Table 5. Bandgap of some solids
Material	$E_g$ (eV)
AgNb0.35Ta0.65O3	3.0
KNb3O8	3.7
Ho2O3	5.3
Cu3NaSn2O6	2.2
Pr0.5Sr0.5MnO3	0.3
C24H66N6O3Bi3I17	1.59